Experimental results

- MgB2 (P6/mmm, powder, 295 K): Fractional contraction of the a lattice constant per GPa of hydrostatic pressure, -(1/a0) da/dP (positive means a shrinks), at room temperature up to about 0.6 GPa: value (measured) 0.00187 1/GPa
- Cu (Fm-3m, powder): Linear compressibility of fcc copper under hydrostatic pressure, -(da/a0)/dp, from a linear fit of the lattice constant between 5 and 33 MPa (positive means the lattice shrinks as pressure rises; uncertainty 0.0002 per GPa; zero-pressure intercept a0 = 3.613375 A): value (measured) 0.0024 1/GPa
- InN (P63mc): Relative slope of the electron effective mass with hydrostatic pressure, d ln m*/dP, at 2.4e18 electrons per cm3 (positive: heavier on compression): value (measured) 0.034 1/GPa
- Zr (P63/mmc, polycrystal): Initial slope d(a/a0)/dP of the relative a lattice constant of hcp Zr with hydrostatic pressure, the linear term of a quadratic fit (negative = a shrinks): value (measured) -0.00372 1/GPa
- CdCO3 (R-3c, powder): Linear compressibility of the c axis of CdCO3 under hydrostatic pressure (not biaxial strain), -(1/c) dc/dP, between about 4 and 10 GPa at room temperature (positive means the axis shortens): value (measured) 0.0057 1/GPa
- NbS2 (R3m, 3-layer polytype, powder, along a): Linear compressibility along a (within the layers), -(1/a0) da/dP, from a linear fit up to 1.5 GPa of hydrostatic pressure; positive means a shrinks; uncertainty 0.0003 per GPa: value (measured) 0.0039 1/GPa
- Al2SiO5 (P-1): Linear compressibility of kyanite along the softest principal axis of the strain ellipsoid, zero-pressure intercept of a fit to 4.56 GPa (positive means shortening under hydrostatic pressure): value (measured) 0.00193 1/GPa
- GaSe (P-6m2, epsilon (2H) layered polytype, 294 K): E' rigid-layer shear mode, initial dlnv/dP: value (measured) 0.234 1/GPa
- Ti2InC (P63/mmc, powder, 295 K): Linear coefficient β of the relative lattice constant c under quasi-hydrostatic pressure, in the fit c/c0 = 1 + βP + γP² from 0 to 53 GPa at room temperature (γ = +1.8e-5 per GPa²); negative means c shrinks on compression: value (measured) -0.0025 1/GPa
- CdCO3 (R-3c, powder, 295 K): Mean linear compressibility of the hexagonal a axis, -d(a/a0)/dP, between 4 and 10 GPa at room temperature (positive means a shrinks under pressure): value (measured) 0.001 1/GPa